Some typical values of the band gap are 1.93 eV for K2Cd2Te3 and 0 eV for KHgC4.